PGO
Energy gap: 3.2 eV

lead dioxide
Energy gap: 1.7 eV

CsPb2Br5
Energy gap: 3.4 eV

Pb3Na
Energy gap: 0 eV

PbTb2Te4
Energy gap: 0.49 eV

Pb2Pd
Energy gap: 0 eV